Measured properties

compound & method & value [muB] \\
\hline
MnBi (P63/mmc, 5 K): Ordered moment per Mn atom in ferromagnetic MnBi (all Mn spins parallel, lying in the basal plane) at 5 K & experiment & 3.9 \\
Fe3Pt (Pm-3m): Magnetic moment induced on one Pt atom in ferromagnetic L12-ordered Fe3Pt (positive means parallel to the Fe moments) & experiment & 0.5 \\
Mg(MnSn)6 (P6/mmm, 5 K): Ordered moment per Mn atom at 5 K in the ferromagnetic state (both Mn planes alike, moments in the basal plane with a slight canting of about 5.5 degrees) & experiment & 2.29 \\
SrCu2O3 (Cmmm): Average ordered antiferromagnetic moment per Cu atom (a-axis component, the dominant one) on Cu sites midway between Zn atoms, induced by replacing 2% of Cu with Zn; undoped SrCu2O3 is a non-magnetic spin singlet & experiment & 0.049 \\
LuMn6Sn6 (P6/mmm, 2 K): ordered moment per Mn atom in the flat spiral of ferromagnetic (0001) Mn sheets (one approximate value given for the Lu, Y and Sc compounds) & experiment & 2.15 \\
La(MnGe)2 (I4/mmm, powder, 28 K): Ferromagnetic component of the Mn moment in the conical state of LaMn2Ge2 (along c, parallel in all Mn planes), per Mn atom at 28 K & experiment & 1.61 \\
La2Co2Se2O3 (I4/mmm, powder): Ordered magnetic moment per Co atom in the antiferromagnetic state of La2Co2O3Se2 (propagation vector (1/2, 1/2, 0)) & experiment & 3.29 \\
Co (Fm-3m, powder): Moment induced per Pt atom (positive is parallel to Co) in a powder of L1_0-ordered CoPt, the stack of one Co plane and one Pt plane alternating along [001] (n = 1) & experiment & 0.25 \\
Nb3CrS6 (P6322, 2 K): Saturation moment per Cr (one CrNb3S6 formula unit) at 2 K with the Cr spins forced parallel by a magnetic field; approximate, and the same for field in the ab plane and along c & experiment & 3.2 \\
Na3Co2SbO6 (C2/m): Ordered moment per Co in the antiferromagnetic state at 4 K, only just below the Néel temperature of about 5 K, refined with a zigzag model with k = (1/2, 1/2, 0) and moments along b & experiment & 0.9 \\
Ag (Fm-3m): Apparent saturation magnetic moment per Mn atom dissolved in silver at 902 atomic ppm Mn (product gS, from high-field magnetization at 0.5-4.2 K extrapolated linearly to 1/H = 0; uncertainty 0.05; the authors ascribe the shortfall from 5 to residual antiferromagnetic Mn-Mn bonds) & experiment & 4.84 \\
BaLa2MnS5 (I4/mcm, powder, 7 K): Ordered moment per Mn2+ ion at 7 K, lying along c, in the collinear antiferromagnetic state with propagation vector k = (1/2, 1/2, 1/2) & experiment & 4.21 \\